Ba2LaBiO6 is known to have a band gap of about 1.6 eV.

For CoBi3, the band gap is zero.

BiPdTe has a band gap of 0 eV. It is a metal.

Take the band gap of Cs3Bi to be 0.5 eV.